Laboratory data

In the laboratory, Mg0.035Zr0.035Al0.93N (P63mc, wurtzite, 300 K) shows an elastic constant C33 of 321.9 GPa.
According to lab measurements, CeNiSn (Pnma, 100 K) has an elastic constant C33 of 82 GPa.
In the laboratory, SnO2 (P42/mnm) shows an elastic constant C33 of 449 GPa.
According to lab measurements, Y (P63/mmc) has an elastic constant C33 of 77 GPa.
In the laboratory, Bi2Te3 (R-3m) shows an elastic constant C33 of 52 GPa.
In the laboratory, MnAs (P63/mmc) shows an elastic constant C33 of 119 GPa.
According to lab measurements, H2 (P63/mmc, 13.2 K) has an elastic constant C33 of 0.408 GPa.
According to lab measurements, UPt3 (P63/mmc) has an elastic constant C33 of 293 GPa.